RuSi0.5Ge0.5 is characterized by a band gap of around 0.2 eV. What is the band gap of RuGe? It is 0.15 eV. ZrRuAs is metallic, so its band gap is 0 eV. B4Ru4Sc has no band gap: it is a metal. Ru2Ge3 (high-temperature) ($E_g$ = 0.34 eV) is a narrow-gap material. Ruthenium tetraphosphide ($E_g$ = 0.38 eV) is a narrow-gap material.